Some typical values of the gap are 2.34 eV for Eu₂MnGe₂S₆O, 4.3 eV for europium sesquioxide, 6.26 eV for Ba0.999Eu0.001ClI, 0.5 eV for Eu₃In₂P₄, 2.11 eV for EuAgSeF, 2.15 eV for Na₈Eu₂(Ge₂S₆)₂, 2.25 eV for EuCdGeSe₄, 2.64 eV for EuC₄O₄, 1.12 eV for Eu(ZnAs)₂ and 2.0 eV for europium(II) telluride (EuTe).